La5As2S9Cl3 has a 2.87 eV gap. La3SnGa5O14 is a wide-gap material whose gap is 4.6 eV. What is the gap of LaNi3Cu2? It has none, as it is a metal. The accepted value for the gap of LaAlO3 is 5.6 eV.